Tl3NbS4
Band gap: 2.58 eV

Ga4Pb4GeS12
Band gap: 2.35 eV

Zn3GaInS6
Band gap: 3.26 eV

SrEr2S4
Band gap: 3.54 eV

Pb9Sb22S42
Band gap: 1.48 eV

PbSnS3
Band gap: 1.05 eV